Bandgap
- Bi2Te1.6S1.4: 0.2 eV
- FeSb2Te: 0.27 eV
- digallium tritelluride: 1.1 eV
- RuSb2Te: 1.2 eV
- palladium monotelluride (PdTe): 0 eV
- zinc gallium telluride: 1.35 eV